Sc₂S₃ (Eg = 2.8 eV) is a semiconductor.

ScTc₂ has a band gap of 0 eV. It is a metal.

What is the band gap of Ir₄Sc₅Si₁₀? It has none, as it is a metal.

ScV0.3P0.7O4 has a wider band gap (3.94 eV) than NaScTe₂ (1.2 eV).

For LaRhSb, the band gap is zero.

With a band gap of about 0.17 eV, InSb is a narrow-gap material.

KV₃Sb₅ is metallic, so its band gap is 0 eV.

For Yb(MnSb)₂, the band gap is about 0.4 eV.

Na(FeSb₃)₄ is a metal (Eg = 0 eV).